Fe2SiS4 possesses a band gap of approximately 1.54 eV. $E_g$(ReSi2) = 0.13 eV. The valence and conduction bands of Cu2ZnSn0.5Si0.5S4 are separated by 1.7 eV. $E_g$(SrSi6N8) = 3.6 eV.